| compound | elastic constant C35 [GPa], experimental |
|---|---|
| CsP(HO2)2 (P21/m) | 7.5 |
| Ga2O3 (C2/m) | 17.9 |
| Gd2SiO5 (P21/c) | -6 |